Laboratory data

Na3NdB2O6 (P21/c) was studied experimentally, and its unit cell equals 12.44 Å³ per atom.
As measured, AgPb26SbTe28 (Fm-3m, NaCl-type (rock salt), Ag/Sb/Pb disordered on cation site) is found to have a unit cell of a = 6.443 Å.